formula	smallest direct gap (experimental) [eV]
CeO2 (Fm-3m, film, spectroscopic ellipsometry)	3.6
Si0.06Ge0.90Sn0.04 (Fd-3m, diamond cubic random alloy, spectroscopic ellipsometry, 300 K)	0.8
In2S3 (I41/amd, film, beta, tetragonal defect spinel)	2.5
GaS (P63/mmc)	3.0
NaSbS2 (Fm-3m, optical absorption)	2.0
Ge0.98Sn0.02 (Fd-3m, diamond cubic, spectroscopic ellipsometry)	0.7
Al4SiC4 (P63mc, hexagonal wurtzite-type Al4SiC4, phase modulated spectroscopic ellipsometry)	3.2
Si0.059Ge0.926Sn0.015 (Fd-3m, diamond-type random alloy, photoreflectance, 300 K)	0.9
WSe2 (P63/mmc, monolayer, single layer, scanning tunneling spectroscopy, 77 K)	2.2
ZnFe2O4 (Fd-3m, film, UV-vis absorption)	2.3
CuBi(WO4)2 (P1, powder, optical absorption)	1.9
Ca2ZnN2 (I4/mmm, powder, crystalline Ca2ZnN2)	1.9